Band gap
- GeS0.39Se0.61: 1.33 eV
- Tb4GaSbS9: 2.44 eV